Forbidden gap
- BaHg: 0 eV
- BaZr0.84Fe0.16O3: 3.0 eV
- BaCu2S2: 2.3 eV
- Cu2BaSiSe4: 2.62 eV
- Ba3In2Cu2Se2O5: 1.32 eV
- Ba3Fe2O5Cu2S2: 1.03 eV